Measured properties

Experiments find that KH (Fm-3m) has a unit cell of a = 5.7 Å, 23.15 Å³ per atom.
Experiment gives TaNi3 (P21/m) a unit cell of a = 4.532 Å, b = 5.125 Å, c = 8.632 Å.
Experiment gives La(GaRh)2 (P4/nmm, powder) a unit cell of a = 4.342 Å, c = 9.917 Å.
Experiment gives KMo4AsO15 (P212121, 298 K) a unit cell of a = 8.044 Å, b = 11.917 Å, c = 12.68 Å, 14.47 Å³ per atom.
Experiment gives Bi2Te1.8384S1.1306I0.01 (R-3m) a unit cell of c = 29.628 Å.
Experiments find that Pd0.917Y0.083 (Fm-3m) has a unit cell of a = 3.954 Å.
Experiments find that C6BrNF4 (C2/c, 100 K) has a unit cell of 14.11 Å³ per atom.
Experiments find that Nb5GaSn2 (I4/mcm) has a unit cell of a = 10.586 Å, c = 5.177 Å.
Experiment gives BP (F-43m, zinc blende, 100 K) a unit cell of a = 4.538 Å.
Experiment gives Mg2P2O7 (P21/c) a unit cell of c = 9.072 Å.
Experiments find that FeH14C6Br4N (P21/c, 100 K) has a unit cell of 12.70 Å³ per atom.
Experiment gives Ti8O15 (P-1) a unit cell of a = 5.526 Å.
Experiments find that SiOs (P213) has a unit cell of a = 4.727 Å.
Experiments find that BaSrFeReO6 (Fm-3m) has a unit cell of a = 7.964 Å.
Experiments find that GaH11C6SeN2Cl4 (P21/c, 150 K) has a unit cell of 13.83 Å³ per atom.
Experiments find that C9H5F3 (P-1, 183 K) has a unit cell of 10.45 Å³ per atom.